Scandium monocarbide is metallic, so its energy gap is 0 eV.

With an energy gap of 5.0 eV, naphthalene (C₁₀H₈) is a wide-gap material.

C₅H₆IN₃O₂ is known to have an energy gap of 2.53 eV.

It takes 2.45 eV to lift an electron across the energy gap of Na₂FeH₄C₅(N₂O)₃.

What is the energy gap of Cs2SnCl2.97Br3.03? It is about 3.59 eV.

$E_g$(copper monobromide) = 2.99 eV.

Cs₂TiBr₂I₄ is characterized by an energy gap of 1.04 eV.

Cuprous aluminum tetrabromide (CuAlBr₄) is a wide-gap material whose energy gap is around 4.39 eV.

The energy gap of antimony sulfobromide is approximately 2.22 eV.

Another example is Cs₂InAgBr₆, with an energy gap of approximately 2.36 eV.